Some typical values of the band gap are 0 eV for MgZn and 2.7 eV for Sr₂ZnMoO₆.